CeMg2Cu9 is a metal (Eg = 0 eV).

The bandgap is 2.08 eV in CuGaSSe, against 2.07 eV in Na3CuSnSe4.

The accepted value for the bandgap of CuGa0.95In0.05Se2 is about 1.65 eV.